Measured properties

- Si (Fd-3m, film): Approximate reduction of the band gap per atomic percent of substitutional carbon in Si1-yCy grown pseudomorphically on Si; positive means the gap narrows. It includes the effect of the biaxial tensile strain and is not the value for a relaxed alloy: value (lab-measured) 65 meV per at.% C